How wide is the forbidden gap in yttrium palladium bismuthide? It's about 0.1 eV.

La0.75Y0.25 is a metal, with no forbidden gap.

The forbidden gap of yttrium orthotantalate (YTaO4) is about 5.1 eV.

Consider xenon, which has a forbidden gap of approximately 9.3 eV.

RhW has no forbidden gap: it is a metal.

Ba0.75Sr1.25ZnWO6 possesses a forbidden gap of approximately 3.58 eV.